LGSe is a wide-gap material with a gap of about 3.57 eV.

With a gap of 2.27 eV, Li2HgGeSe4 is a semiconductor.

Lithium strontium aluminum fluoride (LiSrAlF6) exhibits a gap of 10.4 eV.

Lithium manganate has a gap of approximately 1.2 eV.